With a band gap of about 0.6 eV, Te₂Br is a semiconductor. It takes 2.52 eV to lift an electron across the band gap of Cs3Bi1.6Sb0.4Br9. Consider BiTeBr, which has a band gap of 0.62 eV. What is the band gap of Cu₆PS₅Br? It is 2.2 eV. Cs3Bi1.2Sb0.8Br9 is a semiconductor. Its band gap is 2.47 eV. What is the band gap of HgBr₂? It is around 3.6 eV. BiLi is a metallic conductor, and has no band gap. Bi₂Te₃ has a 0.15 eV band gap. MnBi is a metallic conductor, and has no band gap. How wide is the band gap in YbV₂BiO₈? It's 2.6 eV.